The band gap of Lu0.5Nd0.5VO4 is 3.65 eV.

What is the band gap of Nd? It has none, as it is a metal.

For Nd2Se3, the band gap is about 1.6 eV.

NdGa2 is metallic, so its band gap is 0 eV.